TaPbS₂
Band gap: 0 eV

tantalum heminitride (Ta₂N)
Band gap: 0 eV

TaCuS₃
Band gap: 1.24 eV

LaTaO₂N
Band gap: 1.9 eV

KTaN₂
Band gap: 2.5 eV

Ba₂ScTaO₆
Band gap: 4.66 eV